The accepted value for the gap of CuGaSSe is 2.08 eV. The conduction band of Hg₃Se₂Br₂ lies around 2.22 eV above its valence band.